Laboratory data

CuI (F-43m, 2e+14 carriers per cm³, Hall, 295 K) | measured | hole mobility 29 cm²/(V s)
ZnTe (F-43m, Hall, 295 K) | measured | hole mobility 74 cm²/(V s)